The band gap is 3.33 eV for Cs2SnBr4.25Cl1.75, 1.31 eV for ZnFe₄CoO₈, 0 eV for YbIn₅Co, 0.69 eV for CoSbS, 0 eV for CeCoIn₅, 0 eV for BaCo₂Al₉, 1.38 eV for CuCo₂O₄, 0 eV for ThGa₄Co, 0 eV for CoTa₃S₆ and 0.43 eV for CoP₃.